Laboratory data

- C (Fd-3m, 295 K): Typical in-plane carrier mobility at room temperature of bulk hexagonal graphite (P63/mmc), the layered phase of carbon, in place of diamond; the approximate value for graphite itself, not a difference, with about 5e18 per cm3 each of electrons and holes: value (experimental) 15000 cm2/(V s)
- WS2 (P63/mmc, Hall): Approximate in-plane Hall mobility of single-crystal WS2 compressed into its isostructural metallic region (above about 22 GPa, measured up to about 35 GPa); pressure lowers it to this from about 240 cm2/(V s) in the semiconducting region at lower pressure. The text gives no exact pressure or temperature for the value: value (experimental) 60 cm2/(V s)